Gap
- Ir4Lu5Si10: 0 eV
- La3Ir3O11: 0.06 eV
- IrAsSb: 0.4 eV
- Ir3La7: 0 eV